The band gap is 4.01 eV for C8H22N2O20, 2.08 eV for MnAs3H4S6N, 3.1 eV for Ba1.8H2.6I and 15.0 eV for H2.